| Compound | Band gap (eV) |
|---|---|
| Cu2SiS3 | 2.56 |
| zinc disulfide (ZnS2) | 2.7 |
| TmMo6S8 | 0 |
| mercuric sulfide (HgS) | 2.0 |
| ZnCe6Si2S14 | 1.8 |
| Cu2ZnSn0.5Si0.5S4 | 1.7 |